Table 1. Forbidden gap of some solids
Material	$E_g$ (eV)
CsI	6.2
Cs2MgSn3Se8	1.92
CsIn0.33W1.67O6	3.5
Cs4CuSb2Cl12	1.0